In₂Ge₂O₇ is a wide-gap material. Its band gap is 4.43 eV.

With a band gap of 3.02 eV, InGaZn₉O₁₂ is a wide-gap material.

The band gap in CsBa₂Nb₃O₁₀ amounts to 3.25 eV.

With a band gap of around 5.16 eV, Ca₅(PO₄)₂(SiO₄) is an insulator.